Cesium triiodogermanate has a wider bandgap (1.6 eV) than Ag6Ge10P12 (0.76 eV). What is the bandgap of Ge13Lu3Ru4? It has none, as it is a metal. Dy(FeGe)2 is a metallic conductor, and has no bandgap.